distrontium cuprate
Gap: 1.5 eV

Ti0.997V0.003O2
Gap: 3.16 eV

silver iodate (AgIO3)
Gap: 3.4 eV

niobium(II) oxide
Gap: 0 eV

calcium orthovanadate
Gap: 3.55 eV

cesium triborate
Gap: 7.42 eV